Band-gap energy
- RbH₃(SeO₃)₂: 4.84 eV
- magnesium nickel hydride (Mg₂NiH₄): 1.68 eV
- CH₆BF₄N₃: 6.42 eV
- rubidium hydride: 4.91 eV
- K₃GeS₃(OH)(H₂O): 3.7 eV
- NH₄Zn₂BO₃Cl₂: 6.53 eV
- C₄H₈N₂O₃: 4.95 eV
- C₂₄H₂₆N₂O₂S₂: 2.74 eV
- (NH₄)₂PtI₆: 1.36 eV
- yttrium(III) hydride (YH₃): 2.45 eV